Laboratory data

compound & method & formation enthalpy [kJ/mol] \\
\hline
USiO4 (I41/amd, powder, 298 K) & experiment & -1970 \\
CuSe2 (Pnnm, at 298 K, by calorimetry) & experiment & -43.1 \\
Dy2Sn2O7 (Fd-3m) & experiment & -3072 \\
Li2S (Fm-3m, 298 K) & experiment & -440 \\
Ag2SO3 (P21/c) & experiment & -490.8 \\
FeS2 (Pa-3, powder) & experiment & -175.5 \\
YAg2 (I4/mmm) & experiment & -79.8 \\
Ba2TiO4 (P21/c) & experiment & -2243 \\